Band gap
- Ni2SnU2: 0 eV
- UPt: 0 eV
- URuGa: 0 eV
- UPt4Ir: 0 eV
- UCoAl: 0 eV
- USb2: 0 eV